Values from experiment

HfGa2Fe (Pnma) | measured | unit cell a = 9.901 Å, b = 8.409 Å, c = 8.934 Å, 15.50 Å³ per atom
H2C5S4 (P212121, 294 K) | measured | unit cell a = 3.942 Å, b = 9.259 Å, c = 19.237 Å, 15.96 Å³ per atom
Ti0.51Fe0.48V0.01 (Pm-3m, B2 (CsCl type)) | measured | unit cell a = 2.988 Å
FeCoNiCr (Fm-3m) | measured | unit cell a = 3.58 Å
ZrSiTe (P4/nmm, 295 K) | measured | unit cell a = 3.697 Å, c = 9.508 Å, 21.66 Å³ per atom
ErHCl (R-3m) | measured | unit cell a = 3.705 Å, c = 27.188 Å, 17.95 Å³ per atom
SrCaTi2O6 (Pnma, 300 K) | measured | unit cell a = 5.476 Å
Ba5Gd8Co4O21 (I4/m, 298 K) | measured | unit cell a = 13.898 Å, c = 5.765 Å, 14.65 Å³ per atom